NbB has no band gap: it is a metal. What is the band gap of NbAs₂? It has none, as it is a metal. With a band gap of around 4.35 eV, LaNbO₄ is a wide-gap material. Nb₂Sn₂O₇ possesses a band gap of 2.3 eV. Zr0.25Nb0.75 has a band gap of 0 eV. It is a metal. MgNb₂O₆ exhibits a band gap of approximately 4.2 eV.